FeZnMo3O8's band gap is about 1.2 eV.

For dibismuth trimolybdenum dodecaoxide, $E_g$ = 2.88 eV.

SnMo6Se8 is a metal, with no band gap.

The band gap of Mo3Re is 0 eV, as it is metallic.

What is the band gap of Ni3Mn? It has none, as it is a metal.

For manganese carbodiimide (MnCN2), $E_g$ = 3.4 eV.